| Crystal | $E_g$ (eV) |
|---|---|
| LaRhGe3 | 0 |
| Cd12Ge17B8O58 | 4.27 |
| lithium metagermanate | 6.0 |
| Cu2EuGeS4 | 2.32 |